| compound | value [fraction of the site], lab-measured |
|---|---|
| Re3As7 (Im-3m, powder, 298 K): Fraction of the 16f arsenic site (the one bonded to 1 As and 3 Re) occupied by Ge in Re3GeAs6, where Ge replaces 1 As in 7; all the Ge sits on this site, and the 12d site holds only As | 0.25 |